Band gap
- Er2S3: 2.58 eV
- SnSe0.67S0.3I0.03: 0.97 eV
- Cu2GeS1.8Se1.2: 1.43 eV
- CoC2(SN)2: 3.2 eV
- Mn0.5Cd0.5S: 2.24 eV
- Cu1.85Zn0.66Cd0.44SnS4.1: 1.41 eV